What is the band gap of KY(WO₄)₂? It is 4.3 eV. CdMoTeO₆ is a wide-gap material. Its band gap is around 3.59 eV. Bi₂YO₄Cl is known to have a band gap of 2.5 eV. Another example is BaY₂NiO₅, with a band gap of 2.3 eV. Al₂₃O₂₇N₅ is an insulator. Its band gap is approximately 6.2 eV. DyV₂BiO₈ is known to have a band gap of 2.66 eV. The band gap of Y4O4Se2.83 is 1.28 eV. For KClO₃, the band gap is approximately 8.0 eV. Li₂SrTa₂O₇ is a wide-gap material whose band gap is 3.9 eV. Ca₂PbO₄ (Eg = 2.94 eV) is a semiconductor.